The band gap is 0 eV for HgSn, 0 eV for HoMo₆Se₈, 3.29 eV for holmium orthochromite (HoCrO₃) and 3.79 eV for holmium orthovanadate.